For LiGa0.55In0.45Te2, $E_g$ = 1.84 eV.

CePt2In7 has a bandgap of 0 eV. It is a metal.

Take the bandgap of Na2In2SiS6 to be 3.27 eV.

The bandgap in In(PO3)3 amounts to around 5.6 eV.